Gd2S3 is known to have a band gap of approximately 2.55 eV. Gd3Sc2Ga3O12 is an insulator. Its band gap is approximately 6.4 eV. Consider GdV2BiO8, which has a band gap of approximately 2.6 eV. BiGdO3 exhibits a band gap of approximately 2.25 eV. Gd has no band gap: it is a metal. With a band gap of approximately 3.6 eV, Gd2SeO2 is a wide-gap material.